Ba₂YInTe₅ is characterized by a band gap of 1.36 eV.

PtTe is a metallic conductor, and has no band gap.

The band gap in FeTe₂ amounts to 0.92 eV.

The band gap of ZrTe₅ is about 0.07 eV.

PbTe and Zn₂Te₃O₈ have band gaps of 0.31 and 3.75 eV, respectively.